Band gap
- cobalt orthogermanate: 3.16 eV
- Ag₈GeTe₆: 0.43 eV